Ba2As1.25Sb0.75S5
Band gap: 1.82 eV

HfS2
Band gap: 1.96 eV